For CoGeY, the bandgap is zero. For CoTa3S6, the bandgap is zero. What is the bandgap of CoGe? It has none, as it is a metal. PtCo has no bandgap: it is a metal. Re6Se8Cl2 is characterized by a bandgap of about 1.58 eV. The bandgap in CsPbBr1.5Cl1.5 amounts to around 2.72 eV. The conduction band of NH4Zn2BO3Cl2 lies about 6.53 eV above its valence band. LaCl3 exhibits a bandgap of 7.0 eV. Te3Cl2's bandgap is around 1.52 eV. Take the bandgap of RhSeCl to be around 1.4 eV.